Bandgap
- Fe₂SiSe₄: 0.66 eV
- SrFe₂P₂: 0 eV
- FeAgO₂: 1.82 eV
- AlFe: 0 eV
- Fe₂Ge₂Yb: 0 eV
- BaZr0.92Fe0.08O3: 3.2 eV